Energy gap
- Cs2MgGe3Se8: 2.04 eV
- LiMgN: 3.3 eV